Ca₃Co₄Sn₁₃ is a metallic conductor, and has no bandgap.

Y₃Co has no bandgap: it is a metal.

The bandgap in La₂CoIrO₆ amounts to approximately 0.26 eV.

The bandgap of Pd0.5Co0.5 is 0 eV, as it is metallic.

LuCo₃B₂ is metallic, so its bandgap is 0 eV.

NdCoAsO is a metal, with no bandgap.